YCrB4 possesses a band gap of 0.2 eV. YCo2 has a band gap of 0 eV. It is a metal.